Pt2Si2Y
Forbidden gap: 0 eV

Al2SiO5
Forbidden gap: 9.4 eV

Cu1.95Zn1.00Ge0.37Si0.64Se4
Forbidden gap: 1.78 eV

LaSi5
Forbidden gap: 0 eV

OsSiZr
Forbidden gap: 0 eV

U3Si
Forbidden gap: 0 eV